SrTb2S4's energy gap is around 2.88 eV. Na6CdS4 has a 2.92 eV energy gap. $E_g$(Rb4GeP4S12) = 3.0 eV. How wide is the energy gap in CuIn5S8? It's 1.3 eV. The conduction band of manganese thiophosphate lies 3.0 eV above its valence band. Ca2GeGa2S6O is known to have an energy gap of around 3.15 eV. BaAu2S2 is a semiconductor. Its energy gap is 2.49 eV. For K2Ag2Sn2S6, $E_g$ = 2.43 eV. Another example is Pb9Sb8S21, with an energy gap of 1.5 eV. K2ZnS2 is characterized by an energy gap of 3.9 eV.